According to lab measurements, Zr3Ir (I-42m, polycrystal, calorimetric) has a Debye temperature of 190 K. According to lab measurements, LuPO4 (I41/amd, elastic) has a Debye temperature of 495.1 K. In the laboratory, GeSb2Te4 (R-3m, trigonal layered septuple-layer structure with Ge/Sb site disorder, calorimetric) shows a Debye temperature of 164 K. In the laboratory, Mo4Ga20.38S0.62 (I4/m, tetragonal Mo4Ga21 type, calorimetric) shows a Debye temperature of 294 K. According to lab measurements, Ni6W6C (Fd-3m, calorimetric) has a Debye temperature of 407 K. According to lab measurements, Ta0.9V0.1 (Im-3m, calorimetric) has a Debye temperature of 250 K. In the laboratory, Mo3Re (Im-3m, calorimetric) shows a Debye temperature of 440 K. According to lab measurements, V0.1Nb0.9 (Im-3m, calorimetric) has a Debye temperature of 266 K. According to lab measurements, LiFeAs (P4/nmm, calorimetric) has a Debye temperature of 310 K. According to lab measurements, VSe2 (P-3m1, 1T, charge density wave state, calorimetric) has a Debye temperature of 213 K. In the laboratory, SrNiSi3 (I4mm, polycrystal, calorimetric) shows a Debye temperature of 458 K. According to lab measurements, IrTe2 (C2/m, polycrystal, calorimetric) has a Debye temperature of 240 K. According to lab measurements, H2 (P63/mmc, elastic) has a Debye temperature of 111 K. In the laboratory, CuRh2Se3.72Te0.28 (Fd-3m, cubic spinel, calorimetric) shows a Debye temperature of 194 K. According to lab measurements, LaRhAl4Si2 (P4/mmm, tetragonal, isostructural to EuRhAl4Si2, calorimetric) has a Debye temperature of 414 K. In the laboratory, NiS (P63/mmc, calorimetric) shows a Debye temperature of 373 K. According to lab measurements, YPtBi (F-43m, calorimetric) has a Debye temperature of 222 K. In the laboratory, BaCu2SnSe4 (Ama2, polycrystal, calorimetric) shows a Debye temperature of 219.4 K. In the laboratory, AgCl (Fm-3m, elastic) shows a Debye temperature of 161 K. According to lab measurements, K (Im-3m) has a Debye temperature of 91 K. In the laboratory, LaPt0.88Si1.12 (I41md, tetragonal, ordered derivative of alpha-ThSi2 type with Pt/Si mixing, calorimetric) shows a Debye temperature of 244 K. In the laboratory, Fe2B (I4/mcm, polycrystal, 92.5% dense, elastic) shows a Debye temperature of 620 K. In the laboratory, Mg2.99Y0.01Sb2 (P-3m1, 95% dense, elastic) shows a Debye temperature of 218 K. In the laboratory, ScPd2Sn (Fm-3m, ceramic, cubic L21 Heusler, calorimetric) shows a Debye temperature of 277 K. According to lab measurements, Nb6Zr (Im-3m, calorimetric) has a Debye temperature of 258.2 K. In the laboratory, Ca3Cr2Si3O12 (Ia-3d, elastic) shows a Debye temperature of 733 K. In the laboratory, Pd (Fm-3m) shows a Debye temperature of 274 K. In the laboratory, UMn2Ge2 (I4/mmm, calorimetric) shows a Debye temperature of 353 K. In the laboratory, BaMn2P2 (I4/mmm, ThCr2Si2-type tetragonal, calorimetric) shows a Debye temperature of 348 K. According to lab measurements, CuPt (R-3m, calorimetric) has a Debye temperature of 313.6 K. In the laboratory, Na2Ti2Sb2O (I4/mmm, calorimetric) shows a Debye temperature of 209 K. In the laboratory, La3Ni2B2N3 (I4/mmm, polycrystal, calorimetric) shows a Debye temperature of 303 K.